CaNi2 has a forbidden gap of 0 eV. It is a metal. The forbidden gap in CaF2 amounts to 12.0 eV. What is the forbidden gap of Ca2ZnN2? It is around 1.6 eV. How wide is the forbidden gap in CaTa2O6? It's 4.0 eV. CaO is an insulator whose forbidden gap is about 7.0 eV. CaLiAu is a metal, with no forbidden gap.